Researchers measured EuMg2Bi2 (P-3m1, trigonal CaAl2Si2-type, 300 K) and found that its heat capacity is 122 J/(mol K). Researchers measured CrF3 (R-3c, 298.15 K) and found that its heat capacity is 78.76 J/(mol K). Researchers measured C4H11NO2 (P21/c, 301.4 K) and found that its heat capacity is 161.4 J/(mol K). When Fe2O3 (R-3c, 298.15 K) is measured, the heat capacity is 103.9 J/(mol K). Researchers measured LaCl3 (P63/m, 298 K) and found that its heat capacity is 98.04 J/(mol K). When CaTiSiO5 (P21/c, powder, 300 K) is measured, the heat capacity is 139 J/(mol K). When PbSiO3 (P2/c, 298.15 K) is measured, the heat capacity is 90.05 J/(mol K). When AlPO4 (P3121, 298.15 K) is measured, the heat capacity is 93.18 J/(mol K). Researchers measured Na2SO4 (Fddd, 298.15 K) and found that its heat capacity is 128.2 J/(mol K). When SiO2 (P3121, 296 K) is measured, the heat capacity is 44.22 J/(mol K). When CaPd2Ge2 (I4/mmm, ThCr2Si2-type tetragonal, 300 K) is measured, the heat capacity is 123 J/(mol K). Researchers measured Mg2SiO4 (Pnma, olivine, 298 K) and found that its heat capacity is 118.6 J/(mol K). Researchers measured BN (P63/mmc, 298.15 K) and found that its heat capacity is 19.7 J/(mol K). When LiCl (Fm-3m, 298.15 K) is measured, the heat capacity is 48 J/(mol K). Researchers measured SnSe0.6Te0.4 (Pnma, 295 K) and found that its heat capacity is 47.76 J/(mol K). Researchers measured Mg2SiO4 (Fd-3m, 301 K) and found that its heat capacity is 114.7 J/(mol K). Researchers measured Cr3C2 (Pnma, 298 K) and found that its heat capacity is 98.9 J/(mol K). When NaY0.99Er0.01W2O8 (I-4, 300 K) is measured, the heat capacity is 235.3 J/(mol K). Researchers measured HfO2 (P21/c, 298.15 K) and found that its heat capacity is 60.3 J/(mol K). When CaMg2 (P63/mmc, polycrystal, 298.15 K) is measured, the heat capacity is 74.31 J/(mol K). When C20H12 (P21/c, 298.15 K) is measured, the heat capacity is 274.9 J/(mol K). When Mg(AlH4)2 (P-3m1, 298 K) is measured, the heat capacity is 136 J/(mol K). Researchers measured Li3N (P6/mmm, powder, alpha, hexagonal, 298 K) and found that its heat capacity is 75.2 J/(mol K). When NiSO4 (Cmcm, 298.15 K) is measured, the heat capacity is 97.68 J/(mol K).